Pb3Se2Br2
Forbidden gap: 1.48 eV

CsPbPSe4
Forbidden gap: 2.08 eV

Pb3.0SBr2.6I1.5
Forbidden gap: 2.33 eV

PbTe0.55Se0.35S0.1
Forbidden gap: 0.32 eV

PbO2
Forbidden gap: 1.7 eV

Pb5Ge3O11
Forbidden gap: 3.2 eV

Pb2BO3Br
Forbidden gap: 3.33 eV

Pb0.8Sn0.2S
Forbidden gap: 1.22 eV

Pb0.91Ge0.09Se
Forbidden gap: 0.28 eV

TlPb2Br0.5I4.5
Forbidden gap: 2.39 eV